The band gap in Bi(BO2)3 amounts to about 4.55 eV.

Bi0.3Sb1.7Te3 exhibits a band gap of 0.2 eV.

BiPd has no band gap: it is a metal.

For BiB2O4F, E_g = 4.43 eV.